Band gap
- Li3SrMnN3: 1.11 eV
- Ag2SrSiS4: 2.08 eV
- Ba0.35Sr0.65Si2: 1.15 eV
- Sr2Sb2S3O2: 2.44 eV
- SrSe: 3.81 eV
- Sr2MgSi2O7: 7.0 eV